Some typical values of the energy gap are 2.47 eV for SiHO0.14 and 1.87 eV for lanthanum(III) hydride.